Table 7. Band gap of some solids
Material	E_g (eV)
Cs2Sn2S6	2.44
SrLaCuS3	1.86
BaTiS3	0.3
Ho3GaS6	3.03
BaCdGeS4	2.58
MnGa2S4	3.47